BS is a wide-gap material with a band gap of 3.1 eV. Going from PbSnS2 to MnAs3H4S6N, the band gap rises from 1.05 eV to 2.08 eV. The conduction band of Cu0.735Ga0.71Ge0.285S2 lies approximately 2.11 eV above its valence band. LaOBiS2 possesses a band gap of around 1.0 eV. S is a semiconductor whose band gap is around 2.6 eV. Nd4InSbS9 has a wider band gap (2.12 eV) than Bi2OS2 (0.99 eV). With a band gap of about 2.4 eV, CsAgTeS3 is a semiconductor. Nd4(GeS4)3 is a semiconductor with a band gap of 2.62 eV.